Table 7. Band-gap energy of some solids
Material	$E_g$ (eV)
Dy(FeGe)2	0
FeOCl	1.9